composition	value (experimental) [muB per CoPd3]
Co (Fm-3m): Total saturation moment at 0 K of the disordered fcc alloy with three quarters of the Co replaced by Pd, per four atoms (one Co and three Pd)	3.4